Band gap
- HfS1.81Te0.19: 0.88 eV
- HfS2: 1.96 eV
- HfRe2: 0 eV
- HfZn2: 0 eV